| Crystal | Bandgap (eV) |
|---|---|
| IrAs2 | 1.0 |
| Zn3As2 | 0.93 |
| Ba2As2Se5 | 1.45 |
| Ga0.6In0.4As | 0.9 |
| Tl3AsSe3 | 1.3 |
| CuPbAsS3 | 1.33 |